PbSbO2Br has a 2.67 eV band gap. With a band gap of 0.81 eV, GaAs0.5Sb0.5 is a semiconductor.